Eu₂MnGe₂S₆O is a semiconductor with a band gap of about 2.34 eV.

What is the band gap of holmium manganite (HoMnO₃)? It is around 1.35 eV.

Manganese selenophosphate (MnPSe₃) possesses a band gap of 2.27 eV.

With a band gap of around 2.38 eV, Zn0.51Mn0.49Ga2Se4 is a semiconductor.

Manganese monosilicide (MnSi) is a metallic conductor, and has no band gap.

The valence and conduction bands of MnAs₃H₄S₆N are separated by around 2.08 eV.